In the laboratory, Cl4Si (P21/c) shows a melting point of 204 K. In the laboratory, Cs3Bi2Br9 (P-3m1, polycrystal) shows a melting point of 915 K. According to lab measurements, LaNiIn (P-62m) has a melting point of 1057 K. According to lab measurements, BaWO4 (I41/a) has a melting point of 1775 K. In the laboratory, Rb3LaCl6 (Fm-3m) shows a melting point of 978 K. According to lab measurements, KClO3 (Pnma, powder) has a melting point of 629 K. According to lab measurements, BiVO4 (I41/a) has a melting point of 1213 K. According to lab measurements, C3H5N3O8 (Cmc21) has a melting point of 341 K. In the laboratory, CsSnCl3 (Pm-3m) shows a melting point of 641 K. In the laboratory, YB4 (P4/mbm) shows a melting point of 3073 K. In the laboratory, Tl3Bi3(PS4)4 (P21/c, powder) shows a melting point of 768 K. According to lab measurements, UAl2 (Fd-3m) has a melting point of 1893 K. According to lab measurements, TaC0.94 (Fm-3m) has a melting point of 4041 K. According to lab measurements, GaSe (P-6m2) has a melting point of 1233 K. According to lab measurements, LiGaO2 (Pna21) has a melting point of 1868 K. According to lab measurements, Dy2O3 (Im-3m) has a melting point of 2681 K.